| Material | Bandgap (eV) |
|---|---|
| Na0.2K0.8AsSe2 | 2.07 |
| RuSe₂ | 0.9 |
| AgTlSe₂ | 0.72 |
| HgIn₂Se₄ | 1.45 |
| PbTe0.6Se0.35S0.05 | 0.31 |
| AgCrSe₂ | 0.5 |